Laboratory data

composition	value (lab-measured) [eV]
CsI (Pm-3m, film, 78 K): Hydrostatic deformation potential of the second (d-like conduction band) exciton peak at 78 K, from its linear shift under a few kbar; positive means the peak falls in energy on compression, so that the d-like band is inferred to become the lowest above 7 kbar	2.1
ZrTe2 (P-3m1, 6-layer polytype, film, 1 layer, 4.5 K): Energy of the host's conduction-band density-of-states peak in monolayer 1T-ZrTe2, about 0.76 eV above the Fermi level (positive means empty states), the same on an isolated Te vacancy as away from it. The value is the peak position, not a shift or a defect level; the lack of a shift marks the vacancy as only a weak donor	0.76
CsI (Pm-3m, film, 78 K): Hydrostatic (volume, not biaxial) deformation potential of the second exciton peak of CsI (derived from the Γ12 conduction band) at 78 K, from its linear shift with pressure; positive means the peak rises in energy on dilation and falls under compression	2.1
Al2O3 (R-3c): Peak photon energy of the sub-gap emission band that dilute Sc3+ on Al sites adds to corundum, at 6-100 K, excited in the Sc absorption band at the host's absorption edge (7.5-9 eV)	5.65
AlNi (Pm-3m): Binding enthalpy of a first-neighbour Ni vacancy to a dilute In atom on an Al site in B2 NiAl: lower end of the measured range of 0.18 to 0.24 eV (positive means the In atom attracts the vacancy)	0.18
CdTe (F-43m): Apparent heat of solution of dilute Cu in CdTe, per Cu atom: Arrhenius energy E of the solubility (surface concentration) C = 1.56e23 cm-3 exp(-E/kT) over 200-400 C; positive = dissolving costs energy; all Cu sites counted	0.55
KCl (Fm-3m): Migration enthalpy (barrier for one jump) of the Cl vacancy in KCl, from a fit without long-range Coulomb interactions between defects	0.82
ZnS (P63mc, 2 K): Depth of the indium donor level below the conduction band edge in hexagonal ZnS (positive = below the edge), upper end of the estimated range of 0.4 to 0.6 eV	0.6